Another example is La3Se4Cl, with a band gap of approximately 1.75 eV.

Eg(KCuLa2S6) = 2.4 eV.

La3GaS5O's band gap is around 2.3 eV.

LaAl3Au is a metallic conductor, and has no band gap.

For La2SnSe5, Eg = 1.65 eV.

With a band gap of around 1.0 eV, La4FeSb2S10 is a semiconductor.